| Crystal | Band gap (eV) |
|---|---|
| SrCaTa2(NO2)2 | 2.35 |
| tricopper nitride (Cu3N) | 1.75 |
| C8H22N2O20 | 4.01 |
| CASN | 4.91 |
| Ba3Si6O12N2 | 5.25 |
| silicon nitride (Si3N4) | 5.05 |